EuNiGe3
Forbidden gap: 0 eV

KYGeS4
Forbidden gap: 3.15 eV